Forbidden gap
- PdTl2: 0 eV
- ErPdSb: 0.28 eV
- YbPdCu4: 0 eV
- UPdSb: 0 eV
- CePd2Si2: 0 eV
- SrPd2Ge2: 0 eV